Laboratory data

Q: What field gradient asymmetry has been measured for K2SO4 (Pnma, by solid-state NMR, for S)?
A: 0.42.